Consider praseodymium scandium oxide (PrScO3), which has an energy gap of around 4.74 eV. Cerium scandate is a semiconductor whose energy gap is 2.91 eV. AgScO2's energy gap is 3.8 eV. Scandium iodate is characterized by an energy gap of 4.52 eV.